Measured properties

## CoGeO3 (C2/c): Néel temperature of monoclinic (C2/c) CoGeO3: antiferromagnetic order sets in on cooling below this temperature, seen as a drop in the susceptibility
Measured results
value: 33.5 K

## NbSe2 (P63/mmc): Superconducting transition temperature of 2H-NbSe1.6S0.4 (20% of Se replaced by S, about 150 ppm Fe), down from 7.2 K without S
Measured results
value: 5 K

## BaTiO3 (R3m, polycrystal): Ferroelectric Curie temperature (approximate, on heating; rhombohedral ferroelectric directly to cubic paraelectric) with 15% of Ti replaced by Zr (lower than the Curie temperature of pure BaTiO3)
Measured results
value: 328 K

## Mg (P63/mmc, powder): Melting temperature of hcp magnesium under a pressure of 5 GPa (the temperature itself, not a shift; 923 K at ambient pressure)
Measured results
value: 1200 K

## FePt (P4/mmm, film): Curie temperature of chemically ordered L10 FePt, below which it is ferromagnetic (Fe spins parallel); approximate value for a 100 nm film
Measured results
value: 783 K

## HfNCl (R-3m, powder): Superconducting transition temperature of beta-HfNCl with about 30% of its Cl sites vacant (HfNCl0.7); the vacancies dope electrons into the HfN layers, and the stoichiometric crystal is a non-superconducting semiconductor
Measured results
value: 24 K

## Cu3AsSe4 (I-42m, polycrystal): Temperature above which the tetragonal, cation-ordered form of Cu3AsSe4 turns into its cubic high-temperature form (taken as the disordering of Cu and As on their shared sites; the source calls it only a polymorphic transformation)
Measured results
value: 715 K

## U(SiPd)2 (I4/mmm): Temperature of the first-order transition from incommensurate to commensurate (q = (0,0,1)) antiferromagnetic order under 0.8 GPa of in-plane uniaxial (not biaxial) compressive stress along [010]; raised from 109 K at zero stress
Measured results
value: 112.5 K

## TiPt (Pm-3m): Austenite finish temperature of equiatomic TiPt: on heating, the low-temperature orthorhombic B19 (Pmma) phase finishes transforming to the cubic CsCl-type (B2) phase
Measured results
value: 1331 K

## HfCo (Pm-3m, polycrystal): Martensite start temperature (Ms) on cooling, at which cubic B2 HfCo with 40% of its Co replaced by Pd (Hf50Co30Pd20) begins to transform to a long-period orthorhombic (6O, Immm) martensite
Measured results
value: 275.5 K

## CoPt (P4/mmm): Curie temperature (ferromagnetic to paramagnetic) of bulk chemically ordered L1_0 CoPt; the lowest of three literature values listed in a review
Measured results
value: 710 K

## La2CoMnO6 (P21/c, film, 34 nm): Ferromagnetic Curie temperature of a 34 nm thick Co-deficient (La2Co0.8Mn1.2O6) film on SrTiO3(001), about the same as the 223 K of a 66 nm film
Measured results
value: 225 K

## YFe3 (R-3m, polycrystal): Curie temperature (ferromagnetic order) of unsubstituted YFe3, the x = 0 end of Y1-xGdxFe3; it rises about linearly as Gd replaces Y
Measured results
value: 533 K

## MnSi (P213): Helimagnetic ordering temperature under a hydrostatic pressure of 0.68 GPa (about 30 K at ambient pressure)
Measured results
value: 19.89 K

## CaMnO3 (Pnma, polycrystal): Néel temperature of CaMnO3, below which the paramagnet orders as a G-type antiferromagnet (each Mn antiparallel to its nearest Mn neighbours), from the heat-capacity anomaly
Measured results
value: 122 K

## La2Mn2Se2O3 (I4/mmm, powder): Néel temperature, below which the Mn spins have long-range G-type antiferromagnetic order (nearest Mn neighbours within a plane antiparallel, moments along c)
Measured results
value: 163 K